Cs3Bi0.8Sb1.2Br9
Forbidden gap: 2.45 eV

Cs4GeP4Se12
Forbidden gap: 2.0 eV

Cs2SnI3.18Br2.82
Forbidden gap: 1.52 eV

CsEuBr3
Forbidden gap: 2.9 eV